$E_g$(Ag2SrSiS4) = 2.08 eV. Silver(II) fluoride (AgF2) has a band gap of about 2.2 eV. RbAgSe4 exhibits a band gap of 1.58 eV. Ag3Sn has no band gap: it is a metal.